LiSn is a metal ($E_g$ = 0 eV).

The band gap is 10.1 eV in Li2B4O7, against 4.15 eV in LiGaS2.

For LiIn(IO3)4, $E_g$ = 4.27 eV.

The conduction band of Li2O lies 8.0 eV above its valence band.

Li3PO4 has a 8.0 eV band gap.

How wide is the band gap in Li2EuGeS4? It's 2.54 eV.

SrLiAl3N4 has a 4.7 eV band gap.

Take the band gap of Li2SrGeS4 to be about 3.75 eV.

For LiLa3SnS7, the band gap is 2.4 eV.